| Compound | Band gap (eV) |
|---|---|
| CsSn2Br5 | 3.3 |
| Nb3Sn2 | 0 |